E_g(SiB3) = 2.0 eV.

For Pr5Si3, the band gap is zero.

Pt2Si2Y is a metal, with no band gap.

For Tb2Al3Si2, the band gap is zero.